Take the band gap of Cs₂PtBr₆ to be 1.88 eV. AlPt is a metallic conductor, and has no band gap. The band gap of PtTi₃ is 0 eV, as it is metallic. U₂Pt₂In is a metallic conductor, and has no band gap. PtAs₂ is a semiconductor. Its band gap is 0.5 eV. BaPt₄Ge₁₂ is metallic, so its band gap is 0 eV.